Some typical values of the forbidden gap are 8.43 eV for KBe2BO3F2, 2.38 eV for K2Na2Sn3S8, 3.0 eV for K2ZnTe2, 1.0 eV for KAg3Se2, 2.3 eV for K4Ce2Ta10O30 and 0 eV for KC6.